BaTa2O6
Gap: 4.1 eV

TaB
Gap: 0 eV

Zn3Ta2O8
Gap: 4.5 eV

Ta2Se
Gap: 0 eV

LiNb0.55Ta0.45O3
Gap: 3.97 eV

ZnTa2O6
Gap: 4.36 eV